Laboratory data

TiNiSb (F-43m) by measurement -> unit cell a = 5.88 Å, 16.9 Å³ per atom
SrPtAs (P63/mmc, 298 K) by measurement -> unit cell a = 4.24 Å, c = 8.95 Å
Sr2Cr3As2O2 (I4/mmm, powder, tetragonal Sr2Mn3As2O2-type, 300 K) by measurement -> unit cell a = 4.01 Å, c = 18.83 Å
CsLu7S11 (Cmce, 293 K) by measurement -> unit cell a = 15.23 Å, b = 13.36 Å, c = 18.78 Å, 25.1 Å³ per atom
KAg2PS4 (I-42m, 293 K) by measurement -> unit cell a = 6.6 Å, c = 8.15 Å
SrTiO3 (Pm-3m, powder) by measurement -> unit cell a = 3.91 Å
Tb3O5 (Pnma, Pnma setting, 300 K) by measurement -> unit cell a = 9.79 Å, b = 6.71 Å, c = 6.04 Å
MnBi2Se4 (C2/m, powder) by measurement -> unit cell a = 13.32 Å, b = 4.07 Å, c = 15.18 Å
Mg2SiO4 (Imma) by measurement -> unit cell a = 5.7 Å, b = 11.46 Å, c = 8.26 Å, 9.6 Å³ per atom
DyCo2B2C (I4/mmm, 295 K) by measurement -> unit cell c = 10.53 Å
C10H14Cl6N4Sn (P-1, 293 K) by measurement -> unit cell 13.0 Å³ per atom
Er3GaS6 (Cmc21) by measurement -> unit cell a = 10.36 Å, b = 13.12 Å, c = 6.4 Å, 21.7 Å³ per atom
SmClO (P4/nmm, powder) by measurement -> unit cell a = 3.98 Å, c = 6.72 Å
MnSb2 (Pnnm, 295 K) by measurement -> unit cell a = 6.02 Å, b = 6.89 Å, c = 3.32 Å
C6H11O3N (P21, 120 K) by measurement -> unit cell 8.0 Å³ per atom
GaAs (P63mc, 4-layer polytype, nanostructure) by measurement -> unit cell a = 3.99 Å, c = 13.1 Å